Consider LiLa3SnS7, which has a band gap of 2.4 eV.

LaGdCuO4 is characterized by a band gap of 1.8 eV.

LaZn has a band gap of 0 eV. It is a metal.

La3Sn5 is a metal, with no band gap.